composition & method & thermal conductivity [W/(m K)] \\
\hline
Cu3SbS4 (I-42m, polycrystal, 98% dense, 300 K) & experiment & 3.4 \\
ZnO (P63mc, 300 K) & experiment & 60 \\
BiTeI (P3m1, polycrystal, subtracted, 300 K) & experiment & 1 \\
BaCO3 (Pnma, polycrystal, 99% dense, 308 K) & experiment & 2.3 \\
CeFe4Sb12 (Im-3, subtracted, 300 K) & experiment & 1.9 \\
BaGa4Se7 (Pc, along b, 298 K) & experiment & 0.64 \\
InSb (F-43m, 300 K) & experiment & 16.5 \\
SrSi2 (P4132, polycrystal, subtracted, 295 K) & experiment & 5.1 \\
Te (P3221, in the basal plane, 300 K) & experiment & 1.96 \\
SnSe (Pnma, polycrystal, subtracted, 295 K) & experiment & 0.99 \\
GeSe (Pnma, polycrystal, 300 K) & experiment & 1.8 \\
In0.70Ga0.30N (P63mc, film, 500 nm, 295 K) & experiment & 4.1 \\